formula	magnetic order (experimental)
CsFeF4 (P4/nmm)	antiferromagnetic